For C10H4N4S4, the band gap is 2.61 eV.

With a band gap of around 2.12 eV, Ag2BaGeS4 is a semiconductor.

Na6Pb3(PS4)4 is characterized by a band gap of approximately 2.7 eV.

The band gap of GaS0.37Se0.63 (2.24 eV) is narrower than that of HgSO4 (4.13 eV).

The accepted value for the band gap of Bi2OS2 is about 0.99 eV.

It takes approximately 1.8 eV to lift an electron across the band gap of Tl3VS4.

The valence and conduction bands of BaFe2S3 are separated by 0.16 eV.

AgHgPS4 is a semiconductor. Its band gap is around 2.63 eV.

With a band gap of 1.0 eV, La4FeSb2S10 is a semiconductor.